The valence and conduction bands of La₃Sb₄Au₃ are separated by around 0.15 eV.

The band gap of LaMnPO is 1.0 eV.

LaCu₂Si₂ is a metal, with no band gap.

It takes 0.05 eV to lift an electron across the band gap of LaPdBi.